SrP₂ is a semiconductor whose band gap is 1.3 eV.

SrCo₂Al₉ is a metal, with no band gap.

The accepted value for the band gap of Sr₄Ta₂O₉ is 4.81 eV.

What is the band gap of Pr0.5Sr0.5MnO3? It is about 0.3 eV.

What is the band gap of SrSn₄? It has none, as it is a metal.

CsSnBrCl₂ exhibits a band gap of 2.42 eV.

Sn₄Ir has a band gap of 0 eV. It is a metal.

With a band gap of about 2.42 eV, Li₂CoSnS₄ is a semiconductor.

What is the band gap of SnSe? It is 0.9 eV.

The band gap of NpRh₂Sn is 0 eV, as it is metallic.